Si₂Al₄O₄N₄'s energy gap is 5.0 eV.

How wide is the energy gap in MnO₂ (β)? It's approximately 0.26 eV.

YSeBO₂ has an energy gap of 3.45 eV.

What is the energy gap of Sm₂O₃? It is 5.0 eV.